Reported measurements

Task: give the experimental result for YSF (P63/mmc).
Answer: unit cell a = 4.05 Å, c = 16.67 Å

Task: give the experimental result for MnZn(GeN2)2 (Pna21, 293 K).
Answer: unit cell a = 5.49 Å, b = 6.55 Å, c = 5.22 Å

Task: give the experimental result for Sb2Pd (Pa-3).
Answer: unit cell a = 6.47 Å

Q: What unit cell has been measured for CsGaSe3 (P21/c, powder, monoclinic, one-dimensional chains with diselenide units, P21/c setting, 293 K)?
A: a = 7.66 Å.

Task: give the experimental result for TiO (Fm-3m).
Answer: unit cell a = 4.19 Å

Task: give the experimental result for C5H5AuClNO (P-1, 150 K).
Answer: unit cell a = 8.76 Å, b = 9.35 Å, c = 9.52 Å

Q: What unit cell has been measured for TmAgO2 (R-3m, powder)?
A: a = 3.47 Å, c = 18.59 Å.

Q: What unit cell has been measured for Rb3Nb2S11 (P21/c)?
A: 27.4 Å³ per atom.

Task: give the experimental result for Bi1.5Sb0.5Te1.7Se1.3 (R-3m).
Answer: unit cell a = 4.24 Å, c = 29.83 Å

Task: give the experimental result for ZnH14C6N2O4 (Pbcn, 295 K).
Answer: unit cell a = 12.13 Å, b = 7.79 Å, c = 10.41 Å, 9.1 Å³ per atom

Q: What unit cell has been measured for BaZrS3 (Pnma, powder, orthorhombic distorted perovskite (GdFeO3 type), Pnma setting)?
A: a = 7.05 Å, b = 9.97 Å.

Q: What unit cell has been measured for NbO2 (I41/a)?
A: a = 13.7 Å, c = 5.98 Å, 11.7 Å³ per atom.

Q: What unit cell has been measured for Sr2MgMoO6 (P-1)?
A: 12.3 Å³ per atom.

Q: What unit cell has been measured for GeP (C2/m)?
A: a = 15.19 Å, b = 3.63 Å, c = 9.19 Å.

Task: give the experimental result for Np3Tl (Pm-3m).
Answer: unit cell a = 4.71 Å, 26.2 Å³ per atom

Q: What unit cell has been measured for Sn0.992Mg0.008O2 (P42/mnm, doped, rutile)?
A: a = 4.74 Å, c = 3.19 Å.

Task: give the experimental result for Fe2O3 (R-3c, powder, alpha, rhombohedral (corundum type), hexagonal setting, 300 K).
Answer: unit cell a = 5.03 Å, c = 13.73 Å

Q: What unit cell has been measured for NaBeSb (P63/mmc)?
A: a = 4.14 Å, c = 9.32 Å, 23.1 Å³ per atom.

Task: give the experimental result for Er2Ge2O7 (P41212).
Answer: unit cell a = 6.78 Å, c = 12.34 Å, 12.9 Å³ per atom

Q: What unit cell has been measured for Co2Cr0.6Fe0.4Al (Fm-3m, L2_1 Heusler)?
A: a = 5.73 Å.

Q: What unit cell has been measured for La2Fe2S2O3 (I4/mmm, powder, 295 K)?
A: a = 4.04 Å, c = 17.88 Å.

Q: What unit cell has been measured for Al3P3H9C5N2O12F (P-1, 150 K)?
A: 10.8 Å³ per atom.

Q: What unit cell has been measured for Cu0.230Pd1.409Sn (P63/mmc)?
A: a = 4.36 Å, c = 5.57 Å.

Q: What unit cell has been measured for ThTe2MoO9 (C2/c, 293 K)?
A: 14.9 Å³ per atom.

Task: give the experimental result for La0.99Sr0.01GaO3 (Pnma).
Answer: unit cell c = 5.52 Å

Q: What unit cell has been measured for NaInSi2O6 (C2/c)?
A: 11.6 Å³ per atom.

Q: What unit cell has been measured for Mn2O3 (P-1, powder, triclinic distorted quadruple perovskite (F-1 setting), 5 K)?
A: a = 14.65 Å, b = 14.63 Å.

Q: What unit cell has been measured for SmMnGe (P4/nmm, powder)?
A: a = 4.13 Å.

Task: give the experimental result for NaNiBP2O11 (P6122, 198 K).
Answer: unit cell a = 9.36 Å, c = 15.83 Å, 12.5 Å³ per atom

Q: What unit cell has been measured for Na6BiSb (P63/mmc)?
A: a = 5.42 Å, c = 9.6 Å.

Task: give the experimental result for TbNi2P2 (I4/mmm).
Answer: unit cell a = 3.87 Å, c = 9.36 Å, 14.0 Å³ per atom

Q: What unit cell has been measured for Ca9Cd4.06Bi9 (Pbam, 120 K)?
A: c = 4.72 Å.